It takes about 2.42 eV to lift an electron across the forbidden gap of AgAlP₂Se₆. Consider Li₃InP₂, which has a forbidden gap of approximately 1.99 eV. Cd₄P₂Cl₃ exhibits a forbidden gap of 2.21 eV. For FeP₄, the forbidden gap is around 0.32 eV. What is the forbidden gap of Mo₈P₅? It has none, as it is a metal. Cd₃PCl₃'s forbidden gap is around 2.7 eV. BP is a semiconductor. Its forbidden gap is about 2.0 eV. Another example is PdPAs, with a forbidden gap of about 0.45 eV. It takes 2.76 eV to lift an electron across the forbidden gap of AgZnPS₄. What is the forbidden gap of PRuTi? It has none, as it is a metal.